## AlCo (Pm-3m): Approximate critical fraction x of Al atoms replaced by Cr for the onset of ferromagnetism in B2 CoAl1-xCrx; beyond it the magnetization and Curie temperature rise with increasing x
Measured results
value: 0.04 Cr atoms per formula unit (x in CoAl1-xCrx)